| Compound | Band-gap energy (eV) |
|---|---|
| BaZnBO3F | 5.56 |
| Nb2SnO6 | 2.3 |